Consider Lu₂SO₂, which has a band gap of 4.48 eV. Lu0.5Dy0.5VO4 has a 3.64 eV band gap. LuRuB₂ has a band gap of 0 eV. It is a metal. Lu0.5Pr0.5VO4 has a band gap of 3.21 eV. AgLu has a band gap of 0 eV. It is a metal. The band gap in LuPO₄ amounts to 8.27 eV.